Table 6. Band gap of some solids
Material	E_g (eV)
UCu2Si2	0
UIr2Si2	0